Experimental results

## MnFe2Si (Fm-3m): Lowest Ge fraction x among the Fe2Mn(Si1-xGex) samples studied at which a hexagonal phase appears beside the cubic Heusler phase; the hexagonal share then grows with x until Fe2MnGe is purely hexagonal
Lab-measured results
value: 0.6 Ge fraction x on the Si site